The conduction band of Pb0.975Na0.025Se0.5S0.25Te0.25 lies 0.28 eV above its valence band.

For Na8Pb2(Ge2S6)2, E_g = 2.43 eV.

NaSb3F10 possesses a band gap of approximately 5.0 eV.

NaHfCuS3 (E_g = 1.5 eV) is a semiconductor.

Na6CdS4 possesses a band gap of approximately 2.92 eV.

E_g(Rb3Na(MoO4)2) = 4.84 eV.

NaSn2As2 has a band gap of 0 eV. It is a metal.

For Na2Ca2(CO3)3, the band gap is 6.05 eV.

For NaYbS2, E_g = 2.7 eV.

NaCu5S3 is characterized by a band gap of 0.49 eV.